The band gap is 3.04 eV for NaBi3O4Cl2, 3.69 eV for NaEr(MoO4)2, 0.82 eV for NaSb and 7.5 eV for sodium bromide (NaBr).